[measured] SiC (P63mc, 6-layer polytype, 295 K): piezoresistance coefficient π11 (relative change of the basal-plane resistivity per unit of tensile stress parallel to the current; negative means that it falls) of n-type 6H-SiC with 1.8e17 donors per cm3, at room temperature: value = -7.2 × 10⁻¹¹ per Pa